CuSbPbS1.5Se1.5
Band-gap energy: 1.06 eV

V2PbO6
Band-gap energy: 2.6 eV

PbTe0.55Se0.35S0.1
Band-gap energy: 0.32 eV

PdPS
Band-gap energy: 1.4 eV